The band gap is 1.9 eV for Ga0.51In0.49P and 2.31 eV for AgAl0.2Ga0.8O2.